Ba2Ti2Fe2As4O
Forbidden gap: 0 eV

Ba3Y4O9
Forbidden gap: 5.59 eV